Band gap
- AgYSiS4: 3.18 eV
- AgCd2GaSe4: 1.7 eV